The bandgap is 1.9 eV for Ga0.51In0.49P, 1.2 eV for ZnGaTe2, 1.78 eV for GaTe0.6Se0.4, 1.98 eV for Ga0.2In1.8Se3, 1.95 eV for mercury gallium selenide (HgGa2Se4) and 2.32 eV for KGaGeSe4.